Values from experiment

As measured, NiH24C2S2N6O14 (P21/c) is found to have a unit cell of 9.32 Å³ per atom.

As measured, RbVH4O2F4 (C2/c) is found to have a unit cell of 11.90 Å³ per atom.